Reported measurements

According to lab measurements, Ti5.024Si2.44Al0.536 (P63/mcm) has a unit cell of a = 7.51 Å, c = 5.18 Å.

According to lab measurements, C17H15N5O2 (P1, 120 K) has a unit cell of a = 4.76 Å, b = 5.81 Å, c = 13.56 Å.

According to lab measurements, Fe2VGa (Fm-3m) has a unit cell of a = 5.77 Å.

In the laboratory, Cu2CdSnTe4 (I-42m, powder) shows a unit cell of a = 6.2 Å, c = 12.26 Å.

According to lab measurements, Ba2SnSe3F2 (Pnma) has a unit cell of a = 6.38 Å, b = 19.76 Å, c = 6.45 Å, 25.4 Å³ per atom.

In the laboratory, Li4B4Al3O12Cl (F-43c, cubic boracite, 297 K) shows a unit cell of a = 12.98 Å.

In the laboratory, C5H4O3N2 (Cmc21, 298 K) shows a unit cell of a = 6.28 Å, b = 6.71 Å, c = 12.83 Å, 9.7 Å³ per atom.

According to lab measurements, Mg5Si16Pd10 (F-43m) has a unit cell of a = 12.59 Å, 16.1 Å³ per atom.

In the laboratory, NdNi2As2 (P4/nmm) shows a unit cell of a = 4.05 Å, c = 9.86 Å, 16.1 Å³ per atom.

In the laboratory, C5H3O3 (C2/c, 296 K) shows a unit cell of 10.5 Å³ per atom.

In the laboratory, Nd2Mn3Cu9As7 (P-6, 173 K) shows a unit cell of a = 9.91 Å, c = 3.96 Å, 16.1 Å³ per atom.

In the laboratory, CaH2CO4 (P31) shows a unit cell of a = 10.55 Å, c = 7.56 Å, 10.1 Å³ per atom.

In the laboratory, La0.54Y0.46H2 (Fm-3m) shows a unit cell of a = 5.5 Å.

According to lab measurements, MgPb2WO6 (Pnma) has a unit cell of a = 11.41 Å, b = 7.94 Å, c = 5.69 Å, 12.9 Å³ per atom.

In the laboratory, CaMgC2O6 (R-3, 297 K) shows a unit cell of a = 4.81 Å, c = 16 Å, 10.7 Å³ per atom.

In the laboratory, U3H2OF12 (Cm, 100 K) shows a unit cell of 13.3 Å³ per atom.

According to lab measurements, Ti1.038Al1.95Si0.012 (I41/amd) has a unit cell of a = 3.97 Å, c = 24.31 Å.

In the laboratory, Sb (R-3m) shows a unit cell of a = 4.31 Å, c = 11.27 Å, 30.2 Å³ per atom.

According to lab measurements, H9C5NO2 (P212121, 293 K) has a unit cell of a = 5.48 Å, b = 8.06 Å, c = 13.64 Å, 8.9 Å³ per atom.

According to lab measurements, Sr2Cu2O5 (Pbam, powder) has a unit cell of a = 5.42 Å, b = 10.84 Å, c = 3.73 Å.

In the laboratory, C7H7N3O3 (Pmn21, 100 K) shows a unit cell of a = 8.2 Å, b = 7.29 Å, c = 6.72 Å, 10.0 Å³ per atom.

According to lab measurements, BiOBr0.25I0.75 (P4/nmm) has a unit cell of a = 3.98 Å, c = 9.03 Å.

In the laboratory, MnSbPt (F-43m, powder, 295 K) shows a unit cell of a = 6.22 Å.

In the laboratory, SmSeF (P4/nmm, powder) shows a unit cell of a = 3.97 Å.

In the laboratory, PdSeO3 (P21/m, 193 K) shows a unit cell of 15.1 Å³ per atom.

According to lab measurements, Ho3SbO3 (C2/m, 293 K) has a unit cell of 18.3 Å³ per atom.

According to lab measurements, Na3Fe2Mo5O16 (P-3m1) has a unit cell of a = 5.74 Å, c = 22.04 Å, 12.1 Å³ per atom.

According to lab measurements, H2C3NF3 (P212121, 163 K) has a unit cell of a = 5.67 Å, b = 8.63 Å, c = 9.27 Å, 12.6 Å³ per atom.

According to lab measurements, BaSm2S4 (Pnma) has a unit cell of a = 12.25 Å, b = 4.12 Å, c = 14.68 Å, 26.5 Å³ per atom.

According to lab measurements, SeO2 (P42/mbc) has a unit cell of a = 8.37 Å, c = 5.06 Å, 14.8 Å³ per atom.

According to lab measurements, Ca5MnSi9Pb9O33 (P-6) has a unit cell of a = 9.85 Å, c = 10.13 Å, 14.9 Å³ per atom.

According to lab measurements, SnS2 (P-3m1) has a unit cell of c = 5.86 Å.